composition, source, value [emu/cm3]
"Co23B6 (Fm-3m, film): Room-temperature saturation magnetisation of Co23B6 with about 46% of the Co replaced by Fe, lower end of the 1400-1450 emu/cm3 range over films annealed at 400-700 C (the value itself, not a change; about 880 emu/cm3 is quoted for pure Co23B6)", measured, 1400